It takes 2.88 eV to lift an electron across the band gap of Cs3Sb1.86Bi0.14Cl9. The conduction band of cesium chloroplatinate lies 2.16 eV above its valence band. The band gap in CsBa2Nb3O10 amounts to 3.25 eV. BaCsFe4As4 is a metallic conductor, and has no band gap. Cs2FeP2Se6's band gap is about 2.02 eV. The band gap of CsHgBr3 is around 3.0 eV.